Some typical values of the bandgap are 3.1 eV for Ba1.764H2.529I, 2.13 eV for Cs3Bi2Br4.44I4.56, 4.5 eV for CsIO₂F₂, 1.78 eV for Bi₄BrI₃O₄, 3.3 eV for Sb₅O₇I and 3.91 eV for Li₆PS₅I.